By experiment, one obtains for Ca3Co2O6 (R-3c, film, 100 nm, optical absorption) a band gap of 1.6 eV.